Table 6. Band gap of some solids
Material	E_g (eV)
CsGeB3O7	5.76
CuWO4	2.3
Hg2Nb2O7	1.8
Na3C3N3O3	5.06
Ca6SiGeO2	0.84
PrScO3	4.74